Band gap
- LiAsSe2: 1.06 eV
- CsEuAsS3: 2.0 eV
- GaP0.2As0.8: 1.65 eV
- AgAsS2: 2.08 eV